Table 7. Band gap of some solids
Material	$E_g$ (eV)
AgCd2GaSe4	1.7
Ag5Cd8	0
Cd(SbO3)2	3.48
Ba2CdTeO6	3.3
CdEr2S4	1.8
Cd0.9482Zn0.0518Te	1.54
CdAs2	1.0
CdCr2S4	1.6
Cd0.9432Zn0.0568Te	1.55
Cu2CdGeS4	2.05